Laboratory data

NiH8C6N2O5 (P21/c, 293 K) | measured | unit cell 9.63 Å³ per atom
C5H10P3O2N3Cl4 (P-1, 120 K) | measured | unit cell 13.27 Å³ per atom
AsI3 (R-3) | measured | unit cell a = 7.208 Å, c = 21.436 Å, 40.19 Å³ per atom
Ca0.75Tb0.25MnO3.036 (Pnma) | measured | unit cell c = 5.303 Å
H2C2N (Pna21, 232 K) | measured | unit cell a = 11.673 Å, b = 9.484 Å, c = 3.778 Å, 10.46 Å³ per atom
IrSb3 (Im-3, powder, skutterudite, 300 K) | measured | unit cell a = 9.25 Å
Gd0.1Y0.9PtMg (P-62m) | measured | unit cell a = 7.315 Å, c = 4.078 Å
C4H2N (Pmn21, 295 K) | measured | unit cell a = 12.584 Å, b = 3.894 Å, c = 6.955 Å, 12.17 Å³ per atom
H9C5SN3 (P-1, 298 K) | measured | unit cell 10.62 Å³ per atom
BaSb2 (P21/m, 293 K) | measured | unit cell a = 5.176 Å, b = 4.356 Å, c = 9.431 Å
Na2B4H20O17 (C2/c, 145 K) | measured | unit cell 8.56 Å³ per atom
Ba3Ir(CN)3 (P63/m, powder, 293 K) | measured | unit cell a = 9.228 Å, c = 5.788 Å
BaLaFeO4 (I4/mmm) | measured | unit cell a = 3.921 Å, c = 13.175 Å
HoIr2Si2 (I4/mmm, powder, ThCr2Si2-type tetragonal, 300 K) | measured | unit cell a = 4.037 Å, c = 9.877 Å
C4H3O4N3 (P21/c, 295 K) | measured | unit cell 10.31 Å³ per atom
TbFe6Ge6 (Cmcm, 250 K) | measured | unit cell a = 8.138 Å, b = 17.698 Å, c = 5.126 Å
Cs2PtCl6 (Fm-3m) | measured | unit cell a = 10.192 Å, 29.41 Å³ per atom
Mn0.05Co0.95Ge (P213, cubic B20, 300 K) | measured | unit cell a = 4.645 Å
KPrPdO3 (C2/m, 294 K) | measured | unit cell 15.59 Å³ per atom
Ba2CoTeO6 (P-3m1, powder, 6L-trigonal perovskite, 300 K) | measured | unit cell a = 5.8 Å, c = 14.266 Å
YbPO4 (I41/amd) | measured | unit cell a = 6.809 Å, c = 5.964 Å, 11.52 Å³ per atom
Cs2NaCrF6 (R-3m) | measured | unit cell a = 6.243 Å, c = 30.33 Å, 17.06 Å³ per atom
Mg0.98Al0.02B2 (P6/mmm) | measured | unit cell a = 3.081 Å, c = 3.518 Å
CaIrO3 (Cmcm, 100 K) | measured | unit cell a = 3.135 Å, b = 9.877 Å, c = 7.296 Å, 11.30 Å³ per atom